Table 4. Band gap of some solids
Material	$E_g$ (eV)
CaSiN2 (orthorhombic)	4.16
Li0.9Zn0.1Ge1.9Ga0.1N3	3.72
SrTiN2	1.63
Si2Al4O4N4	5.0